Values from experiment

[measured] Fe5.023Ga0.972C0.005 (Im-3m): elastic constant C11 = 198.5 GPa
[measured] LiYF4 (I41/a): elastic constant C11 = 121 GPa
[measured] LiI (Fm-3m, an adiabatic constant, at room temperature): elastic constant C11 = 29.2 GPa
[measured] GaPO4 (P3121, 298 K): elastic constant C11 = 63.84 GPa
[measured] Pb (Fm-3m, 300 K): elastic constant C11 = 49.53 GPa
[measured] NaBr (Fm-3m, 300 K): elastic constant C11 = 39.65 GPa
[measured] Kr (Fm-3m, 10 K): elastic constant C11 = 5.14 GPa
[measured] MnAlCu2 (Fm-3m, 300 K): elastic constant C11 = 136.1 GPa
[measured] Mg (P63/mmc, 300 K): elastic constant C11 = 59.28 GPa
[measured] NaClO3 (P213, 77 K): elastic constant C11 = 61.5 GPa
[measured] Mo3Sb7 (Im-3m, 300 K): elastic constant C11 = 178 GPa
[measured] GaN (P63mc, wurtzite, 0 K): elastic constant C11 = 360.7 GPa
[measured] Co (P63/mmc, 300 K): elastic constant C11 = 307.1 GPa
[measured] Be (P63/mmc, 300 K): elastic constant C11 = 293.6 GPa
[measured] Ag (Fm-3m): elastic constant C11 = 122.2 GPa
[measured] KI (Fm-3m): elastic constant C11 = 27.1 GPa
[measured] AgGaS2 (I-42d, chalcopyrite): elastic constant C11 = 86.5 GPa
[measured] PbMg0.333Nb0.667O3 (Pm-3m, cubic perovskite, 300 K): elastic constant C11 = 156 GPa
[measured] KTaO3 (Pm-3m, cubic perovskite): elastic constant C11 = 434.4 GPa
[measured] Al5Ga2As7 (F-43m): elastic constant C11 = 118.9 GPa
[measured] ZnP2 (P43212, by ultrasound, on a single crystal): elastic constant C11 = 102.1 GPa
[measured] LaSn3 (Pm-3m, 295 K): elastic constant C11 = 70.5 GPa
[measured] CaMg(CO3)2 (R-3): elastic constant C11 = 205 GPa
[measured] EuTiO3 (Pm-3m, cubic perovskite, 288 K): elastic constant C11 = 307.2 GPa